Experimental results

- ZnO (P63mc, nanostructure, 300 K): Saturation magnetization at 300 K of ZnO nanoparticles with a nominal 2% Li per cation, more than half of it interstitial by XPS (the largest value among 2-10% Li): value (measured) 0.02936 emu/g
- Mn2Sn (P63/mmc, polycrystal, 77 K): Net specific magnetization of Mn-deficient Ni2In-type Mn1.68Sn (presumed ferrimagnetic) at 77 K in 0.86 T, not extrapolated to saturation: value (measured) 53.1 emu/g
- ZnO (P63mc, nanostructure, 300 K): Saturation magnetization at 300 K of ZnO nanoparticles with a nominal 6% Li per cation, more than half of it on Zn sites by XPS (the smallest value among 2-10% Li): value (measured) 0.00872 emu/g
- Fe (Im-3m, 0 K): Saturation magnetic moment per gram of ferromagnetic bcc Fe, spins parallel, at 0 K and zero applied field: value (measured) 222 emu/g
- GaSe (P-6m2, 1.8 K): Magnetization per gram of a GaSe crystal with 5% of its Ga replaced by Fe (Ga0.95Fe0.05Se), at 1.8 K in 7 T. It is not a saturation moment: it is under 7% of the expected saturation value, consistent with Van Vleck paramagnetism, with no sign of magnetic ordering down to 1.8 K: value (measured) 0.12 emu/g
- ZnO (P63mc, powder, 300 K): Saturation magnetization at 300 K of the weak ferromagnetic loop in ZnO with a nominal 4% of Zn replaced by Li (undoped ZnO is diamagnetic): value (measured) 0.008 emu/g